Pb2.2Sn0.8O4
Band gap: 2.5 eV

CsPb2Cl3.57Br1.43
Band gap: 4.1 eV